| Crystal | Eg (eV) |
|---|---|
| strontium dichloride (SrCl₂) | 7.5 |
| SrPd₃O₄ | 0.22 |
| strontium tin oxide | 4.16 |
| Sr₂CaMoO₆ | 2.7 |